## PbSe (Fm-3m, 300 K)
Experimental results
thermal conductivity: 2 W/(m K)

## Mg2Ge0.6Si0.4 (Fm-3m, 300 K)
Experimental results
thermal conductivity: 2.7 W/(m K)

## Bi2Te3 (R-3m, in the basal plane, subtracted, 300 K)
Experimental results
thermal conductivity: 1.6 W/(m K)

## Pb0.6Sn0.4Se (Fm-3m, subtracted, 295 K)
Experimental results
thermal conductivity: 0.76 W/(m K)

## SnS0.1Se0.9 (Pnma, 98% dense, 300 K)
Experimental results
thermal conductivity: 1.1 W/(m K)

## Al2SiO5 (Pnma, polycrystal, 97% dense, 308 K)
Experimental results
thermal conductivity: 11 W/(m K)

## Cu0.88Ag0.1InTe2 (I-42d, 295 K)
Experimental results
thermal conductivity: 2.8 W/(m K)

## Si3N4 (P63, along c, 300 K)
Experimental results
thermal conductivity: 180 W/(m K)

## Cu3SbSe4 (I-42m, polycrystal, 300 K)
Experimental results
thermal conductivity: 3.1 W/(m K)

## YbZn2Sb2 (P-3m1, subtracted, 295 K)
Experimental results
thermal conductivity: 2.8 W/(m K)

## In2Cu0.9AgTe4 (I-42d, 295 K)
Experimental results
thermal conductivity: 1.4 W/(m K)

## Pb6.65Ga0.35Bi4Se13 (C2/m, subtracted, 300 K)
Experimental results
thermal conductivity: 0.33 W/(m K)

## Cu4Sn7S16 (R-3m, polycrystal, 99% dense, subtracted, 295 K)
Experimental results
thermal conductivity: 0.78 W/(m K)

## SiO2 (P3221, in the basal plane, at room temperature, by beam-offset frequency-domain thermoreflectance, on a single crystal)
Experimental results
thermal conductivity: 6.2 W/(m K)

## Ho3Al5O12 (Ia-3d, 300 K)
Experimental results
thermal conductivity: 9.3 W/(m K)

## MnPS3 (C2/m, in the basal plane, 300 K)
Experimental results
thermal conductivity: 6.3 W/(m K)

## Ba(CuSe)2 (Pnma, polycrystal, 94% dense, 295 K)
Experimental results
thermal conductivity: 0.68 W/(m K)

## YbPO4 (I41/amd, polycrystal, 98% dense, 293 K)
Experimental results
thermal conductivity: 12 W/(m K)

## TlCuSe (P4/nmm, polycrystal, 295 K)
Experimental results
thermal conductivity: 0.7 W/(m K)

## TiS2 (P-3m1, in the basal plane, subtracted, 300 K)
Experimental results
thermal conductivity: 6.3 W/(m K)

## CdGeAs2 (I-42d, 300 K)
Experimental results
thermal conductivity: 8.3 W/(m K)

## Pb0.9Sn0.1Te0.5Se0.5 (Fm-3m, subtracted, 295 K)
Experimental results
thermal conductivity: 0.75 W/(m K)

## SrF2 (Fm-3m, 300 K)
Experimental results
thermal conductivity: 9 W/(m K)

## TlAsS2 (P21/c, 300 K)
Experimental results
thermal conductivity: 0.95 W/(m K)